Measured properties

Q: What order-disorder temperature has been measured for CuAu (Imma)?
A: 683 K.